Table 2. Gap of some solids
Material	E_g (eV)
NdCrO3	3.1
LiLu(MoO4)2	3.58